Values from experiment

formula & method & band gap [eV] \\
\hline
RbCuTeS3 (P21/c) & experiment & 1.95 \\
CrTaO4 (P42/mnm, UV-vis diffuse reflectance) & experiment & 2.82 \\
Pr4Se3O4 (Amm2, diffuse reflectance) & experiment & 1.87 \\
SrGa2S4 (Fddd, powder, orthorhombic layered, UV-vis-NIR diffuse reflectance) & experiment & 3.93 \\
Nd2Ir2O7 (Fd-3m, pyrochlore, optical conductivity, 5 K) & experiment & 0.04 \\
SnS (Pnma, orthorhombic layered, optical absorption, 80 K) & experiment & 1.15 \\
Ga1.6Fe0.4O3 (R-3c, diffuse reflectance, 295 K) & experiment & 2.9 \\
BiBr0.5I0.5 (C2/m, laser ARPES on cleaved (001), 77 K) & experiment & 0.1 \\
AgBiSeO (P4/nmm, powder, diffuse reflectance) & experiment & 0.95 \\
PbS (Fm-3m, film, optical absorption) & experiment & 0.4 \\
SnSe (Pnma, polycrystal, 95% dense, UV-Vis-NIR reflectance) & experiment & 0.88 \\
Sn0.45Ca0.55S (Fm-3m, optical absorption edge) & experiment & 1.3 \\
Cs2Te (Pnma, film) & experiment & 3.3 \\
KLaTiO4 (P4/nmm, powder) & experiment & 4.09 \\
Cu3LiSn2O6 (C2/c, powder, diffuse reflectance at room temperature) & experiment & 2.2 \\
CdSe (F-43m, film, 10 K) & experiment & 1.75 \\
Ga0.905In0.095N0.035As0.965 (F-43m, zinc blende alloy, photoluminescence, 300 K) & experiment & 1.0 \\
Ca5Sb2(NH)2 (Pbam, powder, UV-vis reflectance) & experiment & 1.88 \\
NdScO3 (Pnma, film, ellipsometry) & experiment & 5.52 \\
GaS (P63/mmc, beta polytype, hexagonal, photomodulated reflectance, 300 K) & experiment & 2.53 \\
Ba3Sc2Cu2Se2O5 (I4/mmm, powder, diffuse reflectance) & experiment & 3.05 \\
Bi2O3 (P21/c, powder, monoclinic alpha (JCPDS 71-2274), UV-vis diffuse reflectance) & experiment & 2.79 \\
SnSe (Pnma, orthorhombic Pnma layered, earlier reports, 300 K) & experiment & 0.86 \\
Lu0.5Dy0.5VO4 (I41/amd, diffuse reflectance) & experiment & 3.64 \\
Sb4O5Cl2 (P21/c, powder, monoclinic, UV-vis diffuse reflectance) & experiment & 3.36 \\
CuBi(PSe3)2 (P-31c, powder, diffuse reflectance, 295 K) & experiment & 1.2 \\
GeS0.63Se0.37 (Pnma, room-temperature absorption) & experiment & 1.42 \\
InN (P63mc, 10 K) & experiment & 0.71 \\
CrFe(BiO3)2 (R3c, optical transmission) & experiment & 2.7 \\
SrTiO3 (Pm-3m, powder, diffuse reflectance) & experiment & 3.1 \\
SiBiTe3 (R-3, infrared absorption edge) & experiment & 0.25 \\
CaF2 (Fm-3m) & experiment & 11.8 \\